Table 6. Band gap of some solids
Material	$E_g$ (eV)
copper aluminium diselenide (CuAlSe2)	2.67
Cu3BiS3	1.2
NdCuO2	3.14
NaZrCuS3	1.4
Ba3Sc2Cu2Se2O5	3.09
Ba3In2Cu2S2O5	1.77